formula, source, unit cell
"Na2CO3 (C2/m, 295 K)", experimental, 11.56 Å³ per atom
MgO (Fm-3m), experimental, "a = 4.211 Å, 9.33 Å³ per atom"
Hg0.88Fe0.12Se (F-43m), experimental, a = 6.038 Å
PH10SN3O2 (P-1), experimental, 9.70 Å³ per atom
"CsNiC3S3N3 (P21/c, 15 K)", experimental, 20.51 Å³ per atom
"In1.88W0.12O3 (Ia-3, film)", experimental, a = 10.17 Å
Hg5Pd2 (P4/mbm), experimental, "a = 9.463 Å, c = 3.031 Å, 19.39 Å³ per atom"
ZnSiP2 (I-42d), experimental, "a = 5.4 Å, c = 10.44 Å"
InP2H18C6Cl3 (Pnma), experimental, "a = 10.418 Å, b = 10.769 Å, c = 13.808 Å, 12.91 Å³ per atom"
"DyTaO4 (P2/c, powder, 300 K)", experimental, a = 5.129 Å
"C6H4O2N3SCl (P21/c, 180 K)", experimental, 12.48 Å³ per atom
"BaV4O9 (P2/c, 200 K)", experimental, 11.71 Å³ per atom